The band gap of neodymium ferrite (NdFeO3) (2.06 eV) is narrower than that of Nd4InSbS9 (2.12 eV).

NdAl4Ge2Au is a metallic conductor, and has no band gap.

What is the band gap of neodymium hafnate (Nd2Hf2O7)? It is 5.0 eV.